U (P42nm) by measurement -> unit cell a = 10.52 Å, c = 5.57 Å, 20.5 Å³ per atom
PtSbS (P213, powder, ullmannite-type cubic, 300 K) by measurement -> unit cell a = 6.17 Å
Ba2CaOsO6 (Fm-3m, powder, B-site ordered cubic double perovskite, 280 K) by measurement -> unit cell a = 8.36 Å
CH5N6Cl (P21/c, 153 K) by measurement -> unit cell 10.5 Å³ per atom
BiBrO (P4/nmm) by measurement -> unit cell a = 3.92 Å, c = 8.09 Å, 20.8 Å³ per atom
Rb4ThMo4O16 (C2/c, 293 K) by measurement -> unit cell 17.8 Å³ per atom
SmNiC2 (Amm2) by measurement -> unit cell a = 3.7 Å, b = 4.53 Å, c = 6.1 Å
SiPb2O4 (C2) by measurement -> unit cell 16.0 Å³ per atom
Cu3BiS3 (P212121, powder, 300 K) by measurement -> unit cell a = 6.71 Å
Ba4Al3Cu2F21 (P212121, 293 K) by measurement -> unit cell a = 5.3 Å, b = 7.32 Å, c = 41.53 Å, 13.4 Å³ per atom
K2Ni2(SO4)3 (P213, cubic langbeinite, 100 K) by measurement -> unit cell a = 9.82 Å
HfMo2 (Fd-3m) by measurement -> unit cell a = 7.55 Å, 17.9 Å³ per atom
LaTe2 (Pc) by measurement -> unit cell 31.6 Å³ per atom
Ba2YbTaO6 (Fm-3m) by measurement -> unit cell a = 8.39 Å, 14.8 Å³ per atom
Na3Si17 (Fd-3m) by measurement -> unit cell a = 14.72 Å
NaAlSi2O6 (C2/c, 250 K) by measurement -> unit cell 10.0 Å³ per atom
BaEr2O4 (Pnma, powder) by measurement -> unit cell a = 10.37 Å, b = 3.44 Å, c = 12.07 Å
CoFeMnSn (F-43m, 300 K) by measurement -> unit cell a = 6 Å
NH4PuCO5 (P63/mmc) by measurement -> unit cell a = 5.09 Å, c = 10.39 Å
CsCrBr3 (P63mc) by measurement -> unit cell a = 7.59 Å, c = 6.51 Å, 32.4 Å³ per atom
V2Ni2.7Co0.3O8 (Cmce, 15 K) by measurement -> unit cell a = 5.94 Å, b = 11.39 Å, c = 8.23 Å
BiFe0.95Ni0.05O3 (R3c) by measurement -> unit cell a = 5.58 Å, c = 13.88 Å
U(CrC)4 (I4/m) by measurement -> unit cell a = 7.94 Å, c = 3.08 Å
C16H9N3S2 (P21/c, 113 K) by measurement -> unit cell 10.6 Å³ per atom
H5C5N3O2 (P21/m, 150 K) by measurement -> unit cell 9.7 Å³ per atom
SmNbO4 (C2/c, powder) by measurement -> unit cell b = 11.18 Å
NdGa (Cmcm) by measurement -> unit cell a = 4.43 Å, b = 11.23 Å, c = 4.18 Å, 26.0 Å³ per atom
Sn(SeO3)2 (Pa-3) by measurement -> unit cell a = 8.17 Å
Cs2TeS2 (Cmc21) by measurement -> unit cell a = 7.83 Å, b = 11.27 Å, c = 8.23 Å
GdNiAl (P-62m, polycrystal) by measurement -> unit cell a = 7.01 Å, c = 3.91 Å
TbMn2Ge2 (I4/mmm, polycrystal, 300 K) by measurement -> unit cell a = 4.01 Å, c = 10.87 Å
C6H8PO3N (P21, 200 K) by measurement -> unit cell 9.7 Å³ per atom